With a bandgap of around 4.0 eV, NaTaO3 is a wide-gap material.

Hg2Na has a bandgap of 0 eV. It is a metal.

Consider NaInS1.5Se0.5, which has a bandgap of around 2.89 eV.

The bandgap in Na2In2GeS6 amounts to 3.17 eV.